The band gap of LiCu3TiS4 is 2.23 eV.

It takes 3.84 eV to lift an electron across the band gap of Li0.031Ni0.969O.